Li₂ZnSnS₄ is a semiconductor. Its band gap is 2.87 eV. What is the band gap of Cd0.908Zn0.092Te? It is approximately 1.56 eV. BaZn(SeO₃)₂ has a 3.8 eV band gap. Ru₂YZn₂₀ is a metal (Eg = 0 eV). What is the band gap of Zn₂NCl? It is about 3.21 eV. What is the band gap of Mn0.55Zn0.45GeN2? It is about 2.6 eV.